Some typical values of the band-gap energy are 0 eV for Ta2Re3, 0 eV for Re2Sc, 0 eV for rhenium monosilicide (ReSi), 0 eV for W3Re, 1.39 eV for rhenium sulfide selenide, 0 eV for Ce2Re3Si5, 0 eV for Re3B, 0 eV for Mo3Re, 0 eV for Re24Ti5 and 0 eV for Rh7B3.